Bandgap
- Cu2PbGeS4: 1.55 eV
- Pb3Nb2O8: 2.72 eV
- Pb4Pt: 0 eV
- SnPbO3: 2.8 eV
- Pb5(VO4)3Cl: 2.99 eV
- Pb3Ca: 0 eV